The gap is 4.0 eV for Li2SnTeO6 and 0.71 eV for CuInSnSe4.